Laboratory data

formula	value (experimental) [S/(S+Se) fraction]
GaSe (P63/mmc): Approximate lowest sulfur fraction x in GaSe1-xSx at which crystals are of the beta (P63/mmc) type, which persists up to GaS; from x of about 0.05 to 0.4 they are of the gamma type	0.5